[lab-measured] H8C2SIN (P21/c, 150 K): unit cell = 11.91 Å³ per atom
[lab-measured] Ba3Pb5 (Cmcm): unit cell = a = 11.154 Å, b = 9.053 Å, c = 11.38 Å, 35.91 Å³ per atom
[lab-measured] CdCu2GeS4 (Pmn21): unit cell = a = 7.692 Å, b = 6.555 Å, c = 6.299 Å, 19.85 Å³ per atom
[lab-measured] Te2SO7 (Pmn21): unit cell = a = 8.88 Å, b = 6.937 Å, c = 4.654 Å, 14.33 Å³ per atom
[lab-measured] EuRu2P2 (I4/mmm): unit cell = a = 4.029 Å, c = 10.772 Å
[lab-measured] VSe (P63/mmc): unit cell = a = 3.582 Å, c = 5.992 Å, 16.65 Å³ per atom
[lab-measured] Cu3Mo2O9 (Pnma): unit cell = a = 7.659 Å, b = 6.875 Å, c = 14.613 Å, 13.74 Å³ per atom
[lab-measured] C5H4ON2Cl2 (Cmce, 100 K): unit cell = a = 6.516 Å, b = 15.913 Å, c = 13.518 Å, 12.51 Å³ per atom